| Compound | Bandgap (eV) |
|---|---|
| RbSn₂Br₅ | 3.08 |
| Rb₃AuP₂Se₈ | 2.22 |
| rubidium tetrachloroaurate(III) (RbAuCl₄) | 2.37 |
| NbRe | 0 |